TiAl₃
Band-gap energy: 0 eV

Ti0.99Cu0.01O2
Band-gap energy: 3.08 eV

BaTiSe₃
Band-gap energy: 0.2 eV

Sr₂TiO₃F₂
Band-gap energy: 3.36 eV

TiSi₂
Band-gap energy: 0 eV

Ti0.9688V0.0312O2
Band-gap energy: 3.22 eV

Ti₃N₄
Band-gap energy: 0.93 eV

Ti₂Co
Band-gap energy: 0 eV

Cs₂TiAg₂S₄
Band-gap energy: 2.44 eV

TlCl
Band-gap energy: 3.2 eV